For CuIn2Se3.5, the band gap is 1.22 eV.

Consider SmInO3, which has a band gap of around 4.12 eV.

The band gap is 3.04 eV in Cs2PbI2Cl2, against 0.58 eV in In0.7Ga0.3As.

What is the band gap of Cu7GeSe5I? It is 1.37 eV.

Eg(SrIBr) = 5.7 eV.